Experiments find that K4Rb2Co2O5 (P42/mnm) has a unit cell of a = 6.74 Å, c = 11.72 Å.